According to lab measurements, Sn0.96V0.04O2 (P42/mnm, nanostructure, UV-visible absorption edge) has an optical gap of 2.56 eV. According to lab measurements, Ba(BO2)2 (R3c) has an optical gap of 6.43 eV. In the laboratory, KBr (Fm-3m, lowest absorption peak) shows an optical gap of 6.7 eV. In the laboratory, Cs(SbS2)2 (P-1, at an unstated temperature) shows an optical gap of 2.05 eV. In the laboratory, Sr1.7La0.3FeSbO6 (C2/m, diffuse reflectance, 295 K) shows an optical gap of 2.24 eV. In the laboratory, Zn0.99Ga0.01O (P63mc, film, Tauc plot from transmittance and reflectance) shows an optical gap of 3.31 eV. In the laboratory, GdH3 (P-3c1, at an unstated temperature, by optical transmission, on a film) shows an optical gap of 2.55 eV. According to lab measurements, NiPS3 (C2/m, roughly, the onset of absorption above weak d–d peaks, between 10 and 400 K, by spectroscopic ellipsometry, on a single crystal) has an optical gap of 1.8 eV. In the laboratory, Rb2PtI6 (Fm-3m, powder) shows an optical gap of 1.33 eV. In the laboratory, Rb7Sb3Cl16 (P-62m, hexagonal, zero-dimensional, with disordered dimer layers, optical absorption) shows an optical gap of 3.27 eV. In the laboratory, PbWO4 (I41/a, exciton peak from polarized reflectivity) shows an optical gap of 4.3 eV. According to lab measurements, InSe (P-6m2, film, 1 layer, photoluminescence, 300 K) has an optical gap of 2.84 eV.